Take the band gap of RbZnAgS2 to be 2.05 eV.

AgAl0.2Ga0.8O2's band gap is 2.31 eV.

The valence and conduction bands of Ag2In2SiSe6 are separated by about 1.68 eV.

Cu0.88Ag0.1InTe2 is known to have a band gap of 0.96 eV.